| Material | Band-gap energy (eV) |
|---|---|
| KNb₃O₈ | 3.7 |
| Nb₈Cu₂O₂₁ | 1.65 |
| ScNbO₄ | 4.8 |
| NbPRh | 0 |
| Pb₂NbO₂(SeO₃)₂Cl | 3.67 |
| Sr₂CrNbO₆ | 2.36 |